ZrRuSi is a metal, with no energy gap.

The accepted value for the energy gap of RuS1.90 is 1.25 eV.

Nb2Ru3 is metallic, so its energy gap is 0 eV.

Cr3Ru is a metal, with no energy gap.

LaRu4P12 has no energy gap: it is a metal.

Ru is a metal (Eg = 0 eV).